The band gap is 2.53 eV for C5H6IN3O2, 1.49 eV for IrI3, 3.4 eV for AgIO3, 5.7 eV for SrIBr, 1.5 eV for Sn2SbS2I3, 2.31 eV for AsI3(S8)3, 3.9 eV for Zn(IO3)2, 3.96 eV for Sn(IO3)4, 3.8 eV for Cs3Cu2I5 and 1.95 eV for Cu2I2Se6.